Laboratory data

compound	saturation moment per atom (lab-measured) [μB]
SmRuSi (P4/nmm)	0.05
LuFe2 (Fd-3m)	0.95
GdBO3 (C2/c, powder, 2 K)	1.32
MnCo2Ge (Fm-3m, 5 K)	1.267
La2Co16.2Ti0.8 (R-3m)	1.221
ErRuSi (Pnma, orthorhombic, 3 K)	2.1
Sc2MnSe4 (Fd-3m, 0.5 K)	0.6786
NdFeNi4 (P6/mmm, 4.2 K)	1.217
Fe0.5Cu0.5Cr2S4 (Fd-3m, 4 K)	0.4571
BaFeO3 (Pm-3m, powder, cubic perovskite)	0.7
UPS (P4/nmm, 5 K)	0.3467
Dy0.5Y0.5MnO3 (P63cm, 2 K)	0.1